The band gap of thulium (Tm) is 0 eV, as it is metallic. Lu0.5Tm0.5VO4 is a wide-gap material. Its band gap is 3.66 eV. Tm(IO3)3 (Eg = 4.1 eV) is a wide-gap material. Take the band gap of CdTm2S4 to be 2.4 eV. ZnTm2S4 is a wide-gap material. Its band gap is about 3.6 eV. TmV2BiO8 is a semiconductor whose band gap is 2.61 eV. For B4Ir4Tm, the band gap is zero. Thulium(III) sulfide exhibits a band gap of 2.43 eV. The accepted value for the band gap of CuTlTe2 is about 0.9 eV. Consider Tl2SnTe5, which has a band gap of about 0.25 eV.